Band gap
- YPdBi: 0.1 eV
- AsPd5: 0 eV
- CePd2Al3: 0 eV
- PdGa5: 0 eV